| Compound | Eg (eV) |
|---|---|
| Mg2PN3 | 5.0 |
| silicon diphosphide | 2.0 |
| Ni12P5 | 0 |
| lanthanum orthophosphate | 8.7 |
| YFe4P12 | 0 |
| lithium zinc phosphide (LiZnP) | 2.04 |
| ruthenium tetraphosphide | 0.38 |
| LaZnPO | 1.5 |
| RuPAs | 0.8 |
| SnP2S6 | 2.3 |